Reported measurements

- NaCuO (I4/m): unit cell (measured) a = 8.87 Å, c = 4.67 Å, 15.31 Å³ per atom
- SiNi2O4 (Pnma): unit cell (measured) a = 10.121 Å, b = 5.915 Å, c = 4.73 Å, 10.11 Å³ per atom
- ReSi (P213): unit cell (measured) a = 4.775 Å, 13.61 Å³ per atom
- Ba3Lu2Zn5O11 (F-43m): unit cell (measured) a = 13.451 Å, 14.49 Å³ per atom
- SiO2 (P42/mnm, 297 K): unit cell (measured) a = 4.177 Å, c = 2.666 Å
- BaCoS2 (Cmme): unit cell (measured) a = 6.441 Å, b = 6.493 Å, c = 8.941 Å, 23.37 Å³ per atom
- Y2Al3Si2 (C2/m): unit cell (measured) a = 10.22 Å, b = 4.035 Å, c = 6.617 Å
- Ce0.8La0.2O1.9 (Fm-3m): unit cell (measured) a = 5.475 Å
- K2Ga2B2O7 (P321): unit cell (measured) a = 8.566 Å, c = 8.685 Å, 14.15 Å³ per atom
- Fe0.2Ni0.8 (Fm-3m): unit cell (measured) a = 3.548 Å
- ScPdGe (P-62m, powder): unit cell (measured) c = 3.925 Å
- Sr3V1.9Mo0.1O8.05 (R-3m, 295 K): unit cell (measured) a = 5.636 Å, c = 20.083 Å